Laboratory data

composition, source, unit cell
Ta5Si3 (P63/mcm), experimental, a = 7.474 Å
C5H3NO2 (P-1), experimental, 10.78 Å³ per atom
Cu0.159Ag0.841I (F-43m), experimental, a = 6.441 Å
"SrAuH4F11 (P21/m, monoclinic, 150 K)", experimental, "a = 5.871 Å, b = 8.126 Å, c = 8.653 Å"
SrPt2Pb4 (Pnma), experimental, "a = 19.411 Å, b = 4.583 Å, c = 7.655 Å"
"CdH2C2BrN3 (P21/c, 90 K)", experimental, 14.86 Å³ per atom
CuAs2O4 (P42/mbc), experimental, "a = 8.592 Å, c = 5.573 Å, 14.69 Å³ per atom"
HfMnP (Pnma), experimental, "a = 6.38 Å, b = 3.61 Å"
"C3H2Se (P21/c, 200 K)", experimental, 14.87 Å³ per atom
"CsI (Pm-3m, 298 K)", experimental, a = 4.57 Å
Y (P63/mmc), experimental, a = 3.647 Å
SrNiP2O7 (P21/c), experimental, 12.49 Å³ per atom
"ZnSnF6 (R-3, powder)", experimental, "a = 5.216 Å, c = 13.801 Å"
"CaAlSiH (P3m1, powder)", experimental, "a = 4.133 Å, c = 4.761 Å"
YCCl (C2/m), experimental, a = 6.82 Å
"Nd2AlNO3 (I4mm, powder, 295 K)", experimental, "a = 3.703 Å, c = 12.545 Å"
"TaAgN2 (R-3m, powder)", experimental, "a = 3.141 Å, c = 18.81 Å"
"Ce3AlN (Pm-3m, powder)", experimental, a = 5.011 Å
"TmCu2Ge2 (I4/mmm, polycrystal, 300 K)", experimental, "a = 3.991 Å, c = 10.328 Å"
TbMg (Pm-3m), experimental, "a = 3.778 Å, 26.96 Å³ per atom"
GdBi2IO4 (P4/mmm), experimental, "a = 3.926 Å, c = 9.578 Å, 18.45 Å³ per atom"
Cs2PdC2 (P-3m1), experimental, "a = 5.624 Å, c = 5.298 Å, 29.02 Å³ per atom"
"NaMnSb (P4/nmm, powder, 24 K)", experimental, a = 4.447 Å
TmMn6Ge6 (P6/mmm), experimental, "a = 5.207 Å, c = 8.143 Å, 14.71 Å³ per atom"